B₁₂Y is a metallic conductor, and has no forbidden gap. YNiGe₃ has no forbidden gap: it is a metal. For YB₂C₂, the forbidden gap is zero. Y₂Mo₄O₁₅ is known to have a forbidden gap of 3.5 eV. Consider YZnAsO, which has a forbidden gap of 1.9 eV. Y₂O₂Bi is a metal, with no forbidden gap.